CeSn3 has no band gap: it is a metal. CeIrSi3 is a metal ($E_g$ = 0 eV). CeRhIn5 is a metal, with no band gap. What is the band gap of dicerium tricarbide (Ce2C3)? It has none, as it is a metal. CeIrGe3 has no band gap: it is a metal. The band gap of CeSbSe2O (0.6 eV) is narrower than that of KCeSe4 (1.59 eV). Elemental cerium has a band gap of 0 eV. It is a metal. CeAlPd is a metal, with no band gap. CeRuSi is a metal ($E_g$ = 0 eV).